LaH3 ($E_g$ = 1.87 eV) is a semiconductor. With a band gap of about 3.64 eV, Li2La2Ti3O10 is a wide-gap material. La2O3 is characterized by a band gap of 6.0 eV. Ir3La is a metallic conductor, and has no band gap. The band gap in La2Mo3O12 amounts to around 3.6 eV. Al2La is a metal ($E_g$ = 0 eV).